CsGeB3O7 is characterized by a band gap of approximately 5.76 eV. With a band gap of 3.1 eV, BS is a wide-gap material. Zn2BHO4 has a 5.33 eV band gap. The band gap of Cr5B3 is 0 eV, as it is metallic. Y2Fe14B is metallic, so its band gap is 0 eV. How wide is the band gap in Bi2ZnOB2O6? It's 3.03 eV. $E_g$(Ba2Ca(BO2)6) = 6.97 eV. For Nb3B2, the band gap is zero. What is the band gap of ThB? It has none, as it is a metal. YB2Ru3 is a metal ($E_g$ = 0 eV).